Strontium orthotitanate (Sr2TiO4) is characterized by a band gap of 3.52 eV. Ti0.995V0.005O2 has a band gap of around 3.21 eV. Take the band gap of Ca2.5Sr0.5Ti2O7 to be 3.9 eV. Ti2AlC has no band gap: it is a metal. For titanium diboride (TiB2), the band gap is zero. The band gap of RuTi is 0 eV, as it is metallic.